Measured properties

compound & method & unit cell \\
\hline
LaTeCl (Pnma) & experiment & a = 7.952 Å, b = 4.508 Å, c = 9.404 Å \\
W18O49 (P2/m) & experiment & a = 18.318 Å, b = 3.783 Å, c = 14.028 Å \\
BiI3 (P-3) & experiment & a = 7.498 Å, c = 20.676 Å, 41.94 Å³ per atom \\
LiC5O5N2H5 (P1, 110 K) & experiment & 9.52 Å³ per atom \\
As4Pb8Cl6O11 (P21/c) & experiment & 22.12 Å³ per atom \\
C11H9N2OS (P-1, 273 K) & experiment & 10.63 Å³ per atom \\
YbCoC (P42/mmc) & experiment & a = 3.626 Å, c = 6.625 Å \\
Mg0.5Ni1.5SiO4 (Pnma, 295 K) & experiment & c = 4.733 Å \\
ThIrSi (I41md, polycrystal) & experiment & a = 4.141 Å, c = 14.27 Å \\
Ce2Ni2Zn (Immm) & experiment & a = 4.365 Å, b = 5.43 Å, c = 8.279 Å \\
Cs3GdS3O12 (Cc) & experiment & 17.62 Å³ per atom \\
NaMgF3 (Pnma, 225 K) & experiment & a = 5.485 Å, b = 7.656 Å, c = 5.349 Å, 11.23 Å³ per atom \\
Nd2BiO2 (I4/mmm, powder) & experiment & a = 3.993 Å \\
TiCl2 (P-3m1) & experiment & a = 3.56 Å \\
MgPSe3 (R-3, powder, 295 K) & experiment & a = 6.392 Å, c = 20.146 Å \\
MgB2 (P6/mmm) & experiment & a = 3.085 Å, c = 3.52 Å \\
C2H6AlCl3Te (Pbcm, 100 K) & experiment & a = 6.248 Å, b = 13.114 Å, c = 10.514 Å \\
Na5Co2S5H (I4mm, powder) & experiment & a = 9.134 Å, c = 6.219 Å \\
Eu4As2O (I4/mmm) & experiment & a = 4.792 Å, c = 16.193 Å, 26.57 Å³ per atom \\
CsP(HO2)2 (P21/m, 295 K) & experiment & a = 7.912 Å, b = 6.383 Å, c = 4.882 Å \\
Rb2Se5 (P212121) & experiment & a = 6.91 Å, b = 7.135 Å, c = 18.299 Å \\
Fe2.78Al0.11O4 (Fd-3m) & experiment & a = 8.38 Å \\
AgC6O4N3H6 (P212121, 173 K) & experiment & a = 3.634 Å, b = 14.591 Å, c = 16.075 Å, 10.66 Å³ per atom \\
C4H4NO (P-1, 293 K) & experiment & 9.05 Å³ per atom \\
Fe2.98Nd0.02O4 (Fd-3m, doped, cubic spinel, 300 K) & experiment & a = 8.41 Å \\
TlGaSe2 (I4/mcm) & experiment & a = 8.053 Å, c = 6.417 Å \\
NbFeO4 (Pbcn, 295 K) & experiment & b = 5.613 Å \\
PrCd2 (P6/mmm, powder) & experiment & a = 5.045 Å, c = 3.446 Å \\
Bi1.12Sb0.88Te1.36Se1.64 (R-3m, rhombohedral tetradymite-type, 273 K) & experiment & a = 4.187 Å, c = 29.648 Å \\
NdFe3(BO3)4 (R32, huntite type, trigonal, hexagonal setting, 300 K) & experiment & a = 9.578 Å, c = 7.605 Å \\
Cs2SnBr3.32Cl2.68 (Fm-3m) & experiment & a = 10.653 Å \\
ReH7C3S2O (P21/c, 173 K) & experiment & 11.63 Å³ per atom \\